What is the band gap of CeRhSi2? It has none, as it is a metal. $E_g$(RhSe3) = 0.7 eV. For Mo0.8Rh0.2, the band gap is zero. $E_g$(NaRhO2) = 1.8 eV.